$E_g$(CuHgSCl) = 1.52 eV. K₂Hg₃Sn₂S₈'s band gap is 2.4 eV. The band gap of Hg is 0 eV, as it is metallic. For Rb₂Hg₃Sn₂S₈, $E_g$ = 2.4 eV. Hg₃AsS₄Br is known to have a band gap of approximately 2.43 eV. How wide is the band gap in CsHgGdSe₃? It's 2.54 eV.